CaH2 (Pnma, 298.15 K) was studied experimentally, and its standard entropy equals 41.4 J/(mol K).